Laboratory data

- EuCu1.75P2 (I4/mmm): unit cell (experimental) a = 4.11 Å